Some typical values of the band gap are 1.5 eV for Cu3LuS3, 0 eV for SrCu2As2, 0 eV for Cu5Zn8, 2.35 eV for Cu3TaSe4, 2.7 eV for Sr2ZnCu2(SO)2 and 1.95 eV for Cu1.92Zn0.98Ge0.18Si0.85Se4.